ErIr₄B₄ is a metal, with no band gap. The conduction band of EuErCuSe₃ lies 1.79 eV above its valence band. The conduction band of ErPdSb lies 0.28 eV above its valence band. Another example is DyOBr, with a band gap of about 5.41 eV. Another example is CsCdDySe₃, with a band gap of around 2.57 eV. Dy₄Ti(SeO)₄ is known to have a band gap of 0.31 eV.